Laboratory data

formula & method & unit cell \\
\hline
H9C3NCl (P21/c, 100 K) & experiment & 8.91 Å³ per atom \\
Er2Si3Rh (P63/mmc) & experiment & a = 8.113 Å, c = 7.756 Å, 18.42 Å³ per atom \\
Pr4CdPd (F-43m, powder) & experiment & a = 14.116 Å \\
BaNdFeCuO5.08 (P4/mmm) & experiment & a = 3.918 Å, c = 7.739 Å \\
Ba3WO5Cl2 (Cmcm) & experiment & a = 5.796 Å, b = 13.825 Å, c = 11.469 Å \\
NdNiIn (P-62m) & experiment & a = 7.52 Å, c = 3.928 Å \\
La2TiZnO6 (P21/c, powder) & experiment & b = 5.617 Å \\
RhBr3 (C2/m) & experiment & a = 6.27 Å, b = 10.85 Å, c = 6.35 Å \\
H7C6NO2 (P21/c, 293 K) & experiment & 9.22 Å³ per atom \\
GdAl2 (Fd-3m, powder) & experiment & a = 7.9 Å \\
HfRu2Zn20 (Fd-3m) & experiment & a = 14.069 Å \\
Fe2.58Al0.25O4 (Fd-3m) & experiment & a = 8.355 Å \\